Take the band gap of Cs4PbI6 to be about 3.38 eV. Take the band gap of Cs3BAs2 to be 1.8 eV. Cs2In2Cl6 is a semiconductor with a band gap of 3.0 eV. Cs2SnI5.28Cl0.72 is characterized by a band gap of 1.38 eV. Another example is CsZnErTe3, with a band gap of about 2.12 eV. How wide is the band gap in cesium bismuth bromide? It's approximately 2.54 eV.